The accepted value for the bandgap of Cd4GeSe6 is approximately 1.77 eV.

How wide is the bandgap in Li4GeS4? It's around 4.13 eV.

What is the bandgap of ZnGa2GeN4? It is around 3.02 eV.

For K2Cu2GeS4, the bandgap is around 2.3 eV.